The accepted value for the band gap of Sr2F2Bi0.667S2 is 1.85 eV.

BiPdTe has a band gap of 0 eV. It is a metal.

It takes around 1.84 eV to lift an electron across the band gap of BiOBr0.625I0.375.

The band gap of BiCu is 0 eV, as it is metallic.

PbBi4Te7 is known to have a band gap of about 0.2 eV.

The band gap of PtBiTe is 0 eV, as it is metallic.

It takes 0.22 eV to lift an electron across the band gap of Bi2Te2S.

For Mg3Sb1.4Bi0.6, the band gap is 0.27 eV.

Bi2Pd(SeO3)4 is a semiconductor. Its band gap is around 2.06 eV.

With a band gap of approximately 0.21 eV, GeBi4Te7 is a narrow-gap material.